The accepted value for the energy gap of Sr2NiWO6 is approximately 3.17 eV. Pr3WO6Cl3 is a wide-gap material whose energy gap is 3.34 eV. What is the energy gap of MoWS4? It is about 1.4 eV. KY(WO4)2 possesses an energy gap of about 4.3 eV. K3WO3F3 is characterized by an energy gap of about 4.3 eV. BaSrZnWO6 is a wide-gap material with an energy gap of around 3.5 eV.